| Material | Band-gap energy (eV) |
|---|---|
| Cu3AsS3 | 1.0 |
| Ba2As2S5 | 2.02 |
| Cs2Cr3As3 | 0 |
| NaSnAsS4 | 2.17 |
| La4As3 | 0 |
| B12As2 | 3.47 |
| BaMn2As2 | 0.86 |
| LiZnAs | 1.51 |
| LaIrAs | 0 |
| AgCdAsS3 | 2.2 |